| Material | Band-gap energy (eV) |
|---|---|
| SnTaS₂ | 0 |
| Li₂TeS₃ | 1.95 |
| SrLaCuS₃ | 1.86 |
| Ga₄Pb₄GeS₁₂ | 2.35 |
| Zn₅In₂S₈ | 2.84 |
| gallium monosulfide | 2.5 |